The band gap is 5.7 eV for Cs2LiYBr6, 0 eV for YSi3Ni, 2.88 eV for Y3GaS6, 0 eV for YPd2Pb, 0 eV for TeY, 0 eV for YCo9Si4, 1.5 eV for YN, 0 eV for YSi2, 2.1 eV for Bi1.5Sb0.5YO4Cl and 3.5 eV for CuYO2.